RbVO₃ has a band gap of about 3.1 eV.

TaON (P21/c) is a semiconductor whose band gap is 2.4 eV.

For Li₃PO₄, $E_g$ = 8.0 eV.

ErMnO₃ has a band gap of around 1.6 eV.

The conduction band of Ca₃Al₂Ge₃O₁₂ lies 6.0 eV above its valence band.

With a band gap of about 9.0 eV, B₂O₃ is an insulator.